Bandgap
- LaH3: 1.87 eV
- La2TeO6: 4.3 eV
- LaCl3: 7.0 eV
- La3Ni2B2N3: 0 eV
- LaO: 0 eV
- LaSF: 2.8 eV